Mn3Ga is a metal (E_g = 0 eV).

UGa2 has a band gap of 0 eV. It is a metal.

The accepted value for the band gap of CdGaInS4 is approximately 2.58 eV.

With a band gap of approximately 0.42 eV, RuGa2 is a narrow-gap material.

Take the band gap of Sm4GaSbS9 to be about 2.23 eV.

The band gap of GaTe0.65Se0.35 is 1.8 eV.